The energy gap is 0 eV for La3InO, 2.65 eV for Mn(SbO2)2, 3.8 eV for Pr2O3 and 5.8 eV for HfO2.